Sr2PbO4 has a band gap of approximately 1.75 eV. NiAg2O2 has a band gap of 0 eV. It is a metal. The band gap of ZnTa2O6 is around 4.36 eV. Eg(Ba2V2O7) = 3.09 eV. LiNb0.25Ta0.75O3 (Eg = 4.18 eV) is a wide-gap material. WO3 is known to have a band gap of 2.7 eV. It takes 5.8 eV to lift an electron across the band gap of ZrO2. What is the band gap of TiOBr? It is 1.65 eV. Gd3WO6Cl3 has a 3.65 eV band gap. Take the band gap of Mn4Ta2O9 to be 3.5 eV.